Ba3Lu4O9 has a bandgap of approximately 5.64 eV.

CdTiO3 is a semiconductor. Its bandgap is 2.8 eV.

SmFeO3 is a semiconductor whose bandgap is 2.06 eV.

What is the bandgap of CrO3? It is about 2.0 eV.

Sr4V2(Se2O7)3 is a semiconductor with a bandgap of approximately 2.66 eV.

How wide is the bandgap in BaIrO3? It's 0.15 eV.